SrMnGe2O6 has a band gap of 3.39 eV. Mn2Al3 is a metal (E_g = 0 eV). With a band gap of approximately 2.41 eV, Rb2MnP2Se6 is a semiconductor. Ni2MnGa has no band gap: it is a metal. With a band gap of 3.2 eV, Sr2MnGe2OS6 is a wide-gap material. For MnGeN2, E_g = 2.5 eV.